Table 7. Gap of some solids
Material	E_g (eV)
SnS0.83Se1.17	1.53
CsSn0.66Ge0.34Br3	1.9
Sn3Se5S	1.41
Li2CoSnS4	2.42
SnS1.25Se0.75	1.71
SnS1.2Se0.8	1.71